The accepted value for the bandgap of K2Zn3Se4 is 3.0 eV. Al2CdSe4 has a 2.95 eV bandgap.